The band gap of CuTeBr (1.4 eV) is narrower than that of Na3CuSnSe4 (2.07 eV). CuNi(CN)4 has a band gap of 2.7 eV. The band gap of Cu2MnAl is 0 eV, as it is metallic. The band gap in Cu3DyS3 amounts to 1.6 eV. Take the band gap of Cu3TaS4 to be around 2.75 eV.